Band gap
- LaVO₃: 1.1 eV
- SrGeO₃ (Pm-3m): 2.7 eV
- Bi₂O₂(OH)(NO₃): 3.24 eV
- SmTaO₄: 3.68 eV